The band gap in Hg3AsSe4Br amounts to 2.1 eV. In0.8Ga1.2HgSe4 has a 1.89 eV band gap. Consider K2Zn3Se4, which has a band gap of 3.0 eV. Antimony selenide (Sb2Se3) is a semiconductor with a band gap of 1.2 eV. Consider AgTlSe2, which has a band gap of approximately 0.72 eV. TlSbSe2 has a band gap of around 0.82 eV.